Bandgap
- SrPd2P2: 0 eV
- Pd3Bi2Se2: 0 eV